In the laboratory, GaN0.999991C0.000009 (F-43m, film, photoluminescence excitation edge, 10 K) shows a band gap of 3.32 eV. In the laboratory, Al0.16Ga1.84O3 (R-3c, film, optical transmittance) shows a band gap of 5.3 eV. According to lab measurements, CdSe (P63mc, wavelength-modulated reflectivity, 8 K) has a band gap of 1.82 eV. In the laboratory, CuBr (F-43m, 1.6 K) shows a band gap of 3.07 eV. In the laboratory, InAs0.775Sb0.225 (F-43m, photoreflectance, 10 K) shows a band gap of 0.26 eV. According to lab measurements, CsHgSbSe3 (Cmcm, powder, diffuse reflectance) has a band gap of 1.6 eV. In the laboratory, LaTaON2 (C2/m, powder, diffuse reflectance) shows a band gap of 1.99 eV. In the laboratory, Cd0.245Hg0.755Te (F-43m, two-photon magnetoabsorption, 7 K) shows a band gap of 0.14 eV. In the laboratory, Te2Mo (P21/m, film, 1 layer, Arrhenius fit of resistance near charge neutrality) shows a band gap of 0.01 eV. According to lab measurements, InCuS2 (I-42d, film, photoreflectance, 20 K) has a band gap of 1.53 eV. According to lab measurements, In0.26Ga0.74N (F-43m, spectroscopic ellipsometry) has a band gap of 2.18 eV. In the laboratory, SnS (Pnma, film, orthorhombic, UV/visible absorption) shows a band gap of 1.1 eV. According to lab measurements, In4Te3 (Pnnm) has a band gap of 0.48 eV. In the laboratory, WSe2 (P21/m, monolayer, 1T' monolayer, ARPES, 60 K) shows a band gap of 0.12 eV. In the laboratory, Be3Al2Si6O18 (P6/mcc, estimate from VUV reflection and luminescence excitation spectra, 300 K) shows a band gap of 8.9 eV. According to lab measurements, La3Ga5SnO14 (P321, UV-vis absorption edge) has a band gap of 4.6 eV. In the laboratory, TiO2 (I41/amd, powder, anatase, UV-vis diffuse reflectance) shows a band gap of 3.21 eV. In the laboratory, Ga1.4In0.6O3 (C2/m, beta-Ga2O3 type, monoclinic, diffuse reflectance, 300 K) shows a band gap of 3.98 eV. In the laboratory, GaPO4 (P3121) shows a band gap of 7.1 eV. In the laboratory, SrNbO2N (I4/mcm, optical absorption edge) shows a band gap of 1.9 eV. According to lab measurements, BaZn2As2 (I4/mmm, ceramic, tetragonal ThCr2Si2-type (beta), four-probe dc conductivity) has a band gap of 0.23 eV. In the laboratory, FePSe3 (R-3) shows a band gap of 1.3 eV. In the laboratory, Ba5Nb4O15 (P-3m1, powder, diffuse reflectance) shows a band gap of 3.78 eV. According to lab measurements, Zn2InGaO5 (P63/mmc, powder, optical gap) has a band gap of 3.23 eV.